Task: give the experimental result for RbGdS2 (R-3m, 293 K).
Answer: unit cell a = 4.097 Å, c = 22.874 Å, 27.71 Å³ per atom